| Compound | $E_g$ (eV) |
|---|---|
| Cs3Sb0.26Bi1.74Cl9 | 2.95 |
| CsCuCe2S6 | 2.0 |